Zn4In2S7
Bandgap: 2.79 eV

Na0.3K0.7Ag2PS4
Bandgap: 2.89 eV